Measured properties

| composition | value [N/m], measured |
|---|---|
| Sb2Te3 (R-3m): Mean force constant of the Sb atoms at low temperature with 20% of the Te replaced by Se (Sb2Te2.4Se0.6), uncertainty 5 N/m; pure Sb2Te3 has 72 N/m in the same study | 80 |
| Sb2Te3 (R-3m): Mean force constant of the Sb atoms at low temperature with 40% of the Te replaced by Se (Sb2Te1.8Se1.2), uncertainty 5 N/m; pure Sb2Te3 has 72 N/m in the same study | 80 |